RuAsS is a semiconductor whose band gap is approximately 1.2 eV. The accepted value for the band gap of NaSnAs is approximately 0.65 eV. The accepted value for the band gap of barium manganese arsenide is approximately 0.86 eV. Trizinc diarsenide (Zn3As2) possesses a band gap of around 0.93 eV. Platinum diarsenide is a semiconductor. Its band gap is 0.5 eV. InAs0.81P0.19 has a band gap of about 0.56 eV.